Thorium(IV) oxide (ThO₂) is an insulator whose band gap is about 5.75 eV. Ba₃Sc₂Ag₂Se₂O₅ is characterized by a band gap of around 2.58 eV.